- ZrNi2 (Fd-3m): Approximate highest Ni content, as a share of all atoms, at which the cubic Laves phase of Zr(Co1-xNix)2 is stable (x about 0.76). About a quarter or more of the Ni in ZrNi2 must be replaced by Co for this phase to be stable: value (measured) 51 at% Ni